Ni3In2S2 (R-3m, down to 2 K, from the magnetic susceptibility, on a single crystal) by measurement -> magnetic order none
MnAlCu2 (Fm-3m, at 4 K, by vibrating-sample magnetometry, on single crystals) by measurement -> magnetic order ferromagnetic
SrMn0.80Sb0.20O3 (I4/mcm, tetragonal perovskite, 5 K) by measurement -> magnetic order antiferromagnetic
PrNi (Cmcm, of the Pr moments, by magnetisation and AC susceptibility, on a single crystal, at low temperature, for Pr) by measurement -> magnetic order ferromagnetic
PdCrO2 (R-3m, delafossite, 2 K) by measurement -> magnetic order antiferromagnetic
CeCo2P2 (I4/mmm, of the Co moments, with ferromagnetic layers stacked antiferromagnetically along c, for Co) by measurement -> magnetic order antiferromagnetic
ErTiSi (P4/nmm, of the Er moments, at low temperature, for Er) by measurement -> magnetic order antiferromagnetic
YNiGe3 (Cmmm, down to 1.7 K, by magnetic susceptibility) by measurement -> magnetic order none
KMnAs (P4/nmm, by neutron diffraction, on a polycrystal) by measurement -> magnetic order antiferromagnetic
FeBO3 (R-3c, canted, with weak ferromagnetism) by measurement -> magnetic order antiferromagnetic
TlCo2Se2 (I4/mmm, in an incommensurate helix) by measurement -> magnetic order antiferromagnetic
La3OsO7 (Cmcm, powder, orthorhombic ordered defect-fluorite variant) by measurement -> magnetic order antiferromagnetic
CeNi (Cmcm) by measurement -> magnetic order none
CeCuSi (P63/mmc, down to 1.3 K, by magnetic susceptibility and specific heat, on a polycrystal) by measurement -> magnetic order ferromagnetic
LiFeP (P4/nmm, down to 4.2 K, by Mössbauer spectroscopy, on a powder) by measurement -> magnetic order none
NpB2C (R-3m, ThB2C-type rhombohedral) by measurement -> magnetic order antiferromagnetic
BaCu2Si2O7 (Pnma, orthorhombic) by measurement -> magnetic order antiferromagnetic
CrNiAs (P-62m, at 4.2 K, by magnetometry, on a polycrystal) by measurement -> magnetic order ferromagnetic
Bi2Ho6Mn (P-62m, of the Ho moments, by neutron diffraction, for Ho) by measurement -> magnetic order ferrimagnetic
CrF3 (R-3c, in a G-type pattern, by neutron diffraction) by measurement -> magnetic order antiferromagnetic
LaFe10.30Co0.83Si1.87 (Fm-3c, cubic NaZn13-type) by measurement -> magnetic order ferromagnetic
HoZn (Pm-3m) by measurement -> magnetic order ferromagnetic
YbMnO3 (P63cm, of the Mn moments, with the Yb at the 2a site probably ferromagnetic, down to 1.5 K, by neutron diffraction, on a powder, for Mn) by measurement -> magnetic order antiferromagnetic
Ce2RuZn4 (P4/nmm, of the Ce moments, with only one of two Ce sites magnetic, down to about 0.08 K, by specific heat and magnetic susceptibility, on a polycrystal, for Ce) by measurement -> magnetic order antiferromagnetic
Cr2ErSi2 (I4/mmm, of the Er moments, by neutron diffraction, for Er) by measurement -> magnetic order ferromagnetic
Ir3Nd (R-3m, by magnetic measurements, at low temperature) by measurement -> magnetic order ferromagnetic
K2AgF4 (Cmce, at low temperature) by measurement -> magnetic order ferromagnetic
FeGe (P6/mmm, hexagonal B35 (CoSn-type) kagome) by measurement -> magnetic order antiferromagnetic
SrMn2V2O8 (I41cd, tetragonal, SrNi2V2O8 type) by measurement -> magnetic order antiferromagnetic
AlEr (Pbcm, at 4.2 K, by magnetisation measurements, on a levitation-melted sample) by measurement -> magnetic order antiferromagnetic
Fe12P7Tb2 (P-6, of the Tb moments, in a triangular pattern, k = (1/3, 1/3, 0), by neutron diffraction, on a powder, at low temperature, for Tb) by measurement -> magnetic order antiferromagnetic
HoInPd (P-62m, by neutron diffraction, at low temperature) by measurement -> magnetic order ferromagnetic